Lithium zinc nitride (LiZnN) has a 1.98 eV band gap.

The conduction band of Na₆ZnSe₄ lies approximately 3.0 eV above its valence band.

The band gap in La₂TiZnO₆ amounts to 3.9 eV.

What is the band gap of Zn0.11Cd0.89Se? It is 1.82 eV.

Sr2Ni0.4Zn0.6TeO6 is a wide-gap material with a band gap of 3.86 eV.

For Ba₂ZnTeO₆, Eg = 3.52 eV.